Ge3Rh5 is metallic, so its energy gap is 0 eV. $E_g$(Cu0.635Ga0.62Ge0.375S2) = 2.29 eV. The conduction band of zinc germanium arsenide (ZnGeAs2) lies 1.15 eV above its valence band. How wide is the energy gap in dimagnesium germanide (Mg2Ge)? It's 0.54 eV. The energy gap of Mo3Ge is 0 eV, as it is metallic. For Ta2Ge, the energy gap is zero. Gd3Ga3Al2O12 is an insulator. Its energy gap is approximately 5.96 eV. Gd2SO2 exhibits an energy gap of around 4.6 eV. For Gd3WO6Cl3, $E_g$ = 3.65 eV. Gadolinium(III) oxide has a 5.3 eV energy gap.